TlHgCl3 has a bandgap of 2.74 eV.

For Cs2NaBiCl6, the bandgap is approximately 3.42 eV.

For RbCl, $E_g$ = 8.29 eV.

$E_g$(CuCl) = 3.4 eV.

What is the bandgap of RhTeCl? It is approximately 0.7 eV.

The accepted value for the bandgap of CsPbBr1.2Cl1.8 is 2.65 eV.